For Hf3Fe(CuS4)2, the forbidden gap is 0.22 eV.

Consider HfS0.4Se1.6, which has a forbidden gap of around 1.35 eV.

The forbidden gap of HfB2 is 0 eV, as it is metallic.

Consider HfS0.8Se1.2, which has a forbidden gap of approximately 1.54 eV.